Experimental results

PdSn4 (Ccce, along a, 298 K) | measured | linear thermal expansion coefficient 12.92 10⁻⁶/K
LaVO4 (P21/c, powder, 303 to 1173 K) | measured | linear thermal expansion coefficient 9.74 10⁻⁶/K
CoSi (P213, 300 K) | measured | linear thermal expansion coefficient 9.8 10⁻⁶/K
ScF3 (Pm-3m, 295 K) | measured | linear thermal expansion coefficient -8 10⁻⁶/K
ScAl3 (Pm-3m, polycrystal, 298 to 1173 K) | measured | linear thermal expansion coefficient 16 10⁻⁶/K
CdO (Fm-3m, 305 to 1005 K) | measured | linear thermal expansion coefficient 14.33 10⁻⁶/K
PtSn4 (Ccce, 298 K) | measured | linear thermal expansion coefficient 16.4 10⁻⁶/K
Al2SiO5 (Pnma, 293 to 673 K) | measured | linear thermal expansion coefficient 4.67 10⁻⁶/K
ZrTiO4 (Pbcn, along b, 298 to 873 K) | measured | linear thermal expansion coefficient 4.9 10⁻⁶/K
Na2Ni2TeO6 (P63/mcm, powder, hexagonal layered, honeycomb Ni/Te oxide layers, 300 to 725 K) | measured | linear thermal expansion coefficient 21.7 10⁻⁶/K
TiN (Fm-3m, powder, 298 to 1273 K) | measured | linear thermal expansion coefficient 9.61 10⁻⁶/K
HoPO4 (I41/amd, a mean over that range, from 293 to 1,273 K, on a sintered polycrystal) | measured | linear thermal expansion coefficient 6.2 10⁻⁶/K
Ca3(PO4)2 (R-3m, along c, 298 to 923 K) | measured | linear thermal expansion coefficient 13.2 10⁻⁶/K
BaRuO3 (P63/mmc, 6-layer polytype, powder, in the basal plane, 323 to 873 K) | measured | linear thermal expansion coefficient 14.4 10⁻⁶/K
YbGaGe (P63/mmc, powder, hexagonal YPtAs type, 295 K) | measured | linear thermal expansion coefficient 15.3 10⁻⁶/K
Fe3Al2Si3O12 (Ia-3d, 295 K) | measured | linear thermal expansion coefficient 5.27 10⁻⁶/K
Ti3Si0.5Al0.5C2 (P63/mmc, 298 to 1273 K) | measured | linear thermal expansion coefficient 9.56 10⁻⁶/K
UNiGeH (P63/mmc, powder, in the basal plane, 300 K) | measured | linear thermal expansion coefficient 6.8 10⁻⁶/K
CaTiO3 (Pnma, powder, along b, 298 to 1473 K) | measured | linear thermal expansion coefficient 13.46 10⁻⁶/K
Sb2O3 (Fd-3m, powder, 300 K) | measured | linear thermal expansion coefficient 14.9 10⁻⁶/K
TiFe2O5 (Cmcm, along c, 293 to 1293 K) | measured | linear thermal expansion coefficient 16.3 10⁻⁶/K
Mn(SbO2)2 (P42/mbc, powder, along c, 300 K) | measured | linear thermal expansion coefficient 7.2 10⁻⁶/K
GdVO4 (I41/amd, powder, along c, 303 to 1173 K) | measured | linear thermal expansion coefficient 10.1 10⁻⁶/K
FeH2SO5 (C2/c, along c, 293 K) | measured | linear thermal expansion coefficient 33.1 10⁻⁶/K
KBF4 (Pnma, powder, along c, 293 to 548 K) | measured | linear thermal expansion coefficient 54 10⁻⁶/K
ZnSb (Pbca, powder, orthorhombic ZnSb, 300 K) | measured | linear thermal expansion coefficient 13.8 10⁻⁶/K
Mg3(PO4)2 (P21/c, powder, farringtonite, Mg3(PO4)2-I, along b, 298 to 1184 K) | measured | linear thermal expansion coefficient 19.5 10⁻⁶/K
Ca4.97Na0.04Ce0.02P2.98Si0.01S0.02O12.03F0.92Cl0.06H0.03 (P63/m, 295 to 1173 K) | measured | linear thermal expansion coefficient 14.1 10⁻⁶/K
Mg2SiO4 (Imma, powder, along a, 293 K) | measured | linear thermal expansion coefficient 5.92 10⁻⁶/K
Zr8CoNi3 (I4/mcm, along c, 303 to 573 K) | measured | linear thermal expansion coefficient 15 10⁻⁶/K
LiInS2 (Pna21, orthorhombic wurtzite-type (beta-NaFeO2 type), along b, 293 K) | measured | linear thermal expansion coefficient 16.4 10⁻⁶/K
Na0.99FeO2 (R-3m, powder, O3-type layered, in the basal plane, 300 K) | measured | linear thermal expansion coefficient 10.7 10⁻⁶/K